Measured properties

formula & method & value [at.% Al] \\
\hline
Ti3Pt (Pm-3n): Solid solubility limit of Al in the A15 phase Ti3Pt at 1100 °C: the greatest Al content, in atomic percent of all atoms, to which the phase extends in the Al-Ti-Pt isothermal section (whether Al replaces Ti or Pt is not stated) & experiment & 7.5 \\
SiRu (P213): Approximate solubility limit of Al in FeSi-type (B20) RuSi annealed near 1200 K, as the Al share of all atoms; more Al forms other phases. The site that Al occupies was not determined & experiment & 0.5 \\
LaRu2 (Fd-3m, polycrystal): Solubility limit of Al in cubic Laves-phase LaRu2 at 550 °C, in atomic percent of all atoms (Al replacing Ru, about x = 0.135 in La(Ru1-xAlx)2); the cubic lattice parameter increases with Al content within this range & experiment & 9 \\